For Al0.08In1.92Se3, $E_g$ = 1.8 eV. Neodymium indium oxide (NdInO₃) is a wide-gap material whose band gap is around 4.13 eV. InPb has a band gap of 0 eV. It is a metal. CeCoIn₅ is a metallic conductor, and has no band gap. Hg₅In₂Te₈ exhibits a band gap of approximately 0.7 eV. Al0.66In1.34Se3 ($E_g$ = 2.2 eV) is a semiconductor.